Zinc antimonate (ZnSb2O6) and indium(III) hydroxide (In(OH)3) have bandgaps of 3.38 and 5.15 eV, respectively.

Take the bandgap of Ca2CdTeO6 to be 3.9 eV.

Another example is distrontium cuprate (Sr2CuO3), with a bandgap of 1.5 eV.

PdRhO2 is a metal ($E_g$ = 0 eV).

The conduction band of lithium peroxide lies around 3.0 eV above its valence band.

The valence and conduction bands of chromium niobate (CrNbO4) are separated by 2.39 eV.

It takes 3.5 eV to lift an electron across the bandgap of Sr2Co(BO3)2.

Take the bandgap of scandium orthoniobate (ScNbO4) to be 4.8 eV.

Li0.031Ni0.969O possesses a bandgap of about 3.84 eV.